Laboratory data

CaB2F8 (Pbca) by measurement -> unit cell a = 8.91 Å, b = 13.372 Å, c = 9.279 Å, 12.56 Å³ per atom
Ca2CrTaO6 (P21/c, powder) by measurement -> unit cell a = 5.429 Å, b = 5.502 Å